Band gap
- Sn (white): 0 eV
- stannous iodide (SnI₂): 2.4 eV
- SnSe0.87S0.1I0.03: 0.93 eV
- Cs₂SnI₃Br₃: 1.43 eV
- SnSe0.7Te0.3: 0.64 eV
- Cs₂SnGeBr₆: 1.9 eV